The band gap is 3.83 eV in NaTePO₅, against 2.8 eV in BeTe. Tl₂InGaTe₄ and Mn₃TeO₆ have band gaps of 0.88 and 2.6 eV, respectively. ZnTe possesses a band gap of approximately 2.26 eV. Bi2Te1.6S1.4 has a 0.2 eV band gap.